CeCo₉Si₄ is a metallic conductor, and has no band gap.

For NdPt₃Si, the band gap is zero.

How wide is the band gap in Y₄S₃(Si₂O₇)? It's 3.6 eV.

Eg(Mn₄Si₇) = 0.6 eV.

Mg₂SiO₄ is known to have a band gap of around 8.7 eV.

CePd₂Si₂ has a band gap of 0 eV. It is a metal.

What is the band gap of UAu₂Si₂? It has none, as it is a metal.

Take the band gap of CaMgSi to be 0.26 eV.

ZrRuSi is a metal, with no band gap.

CeSi₂ is a metallic conductor, and has no band gap.